Laboratory data

composition & method & value [Ge atoms per Na4Si4-xGex formula unit] \\
\hline
NaSi (C2/c): Highest Ge content x in Na4Si4-xGex (Ge replacing Si) at which crystals were found to keep the C2/c structure of NaSi; from x = 2.8 to 4.0 they are P21/c instead & experiment & 2.4 \\